The band gap is 0 eV for LaNi3Cu2, 3.3 eV for CdLa2O2Se2, 0 eV for La5Rh4 and 0 eV for La.